CsSnBr0.99Cl2.01
Band gap: 2.42 eV

Cs2BiAgCl6
Band gap: 2.77 eV

caesium cadmium chloride
Band gap: 4.75 eV

Cs2SnCl4.25Br1.75
Band gap: 3.77 eV

CsPb2Cl0.93Br4.07
Band gap: 3.88 eV

YCo2
Band gap: 0 eV